The band gap is 0 eV for Rh2Y3, 0.7 eV for RhTeCl, 0 eV for LaRhP, 0 eV for RhSn2, 0 eV for CeRuSi, 0 eV for CeRu3Si2, 0 eV for LuRu2, 0.07 eV for YRuO3, 0.2 eV for RuSi0.5Ge0.5 and 0.34 eV for Ru2Ge3 (high-temperature).